CdIn2Se4 (α) is a semiconductor. Its bandgap is 1.51 eV.

The bandgap is 4.43 eV in In2Ge2O7, against 2.9 eV in InSbMoO6.

What is the bandgap of LaIn3? It has none, as it is a metal.